Consider Tl2GeS3, which has a band gap of 2.3 eV. Cs2AgTlCl6 (Eg = 1.96 eV) is a semiconductor. TlPb2Br3I2's band gap is 2.53 eV. Tl3AsS4 is a semiconductor whose band gap is approximately 1.8 eV. Consider Cu2Tl2SnS4, which has a band gap of approximately 1.4 eV. Tl2Hg3Te4 exhibits a band gap of about 0.9 eV. Tl0.8In0.8Sn0.2Se2 is a semiconductor with a band gap of 1.79 eV. What is the band gap of AuTl2? It has none, as it is a metal. The accepted value for the band gap of AgTlTe2 is 0.6 eV. For Tl2TeBr6, Eg = 2.06 eV.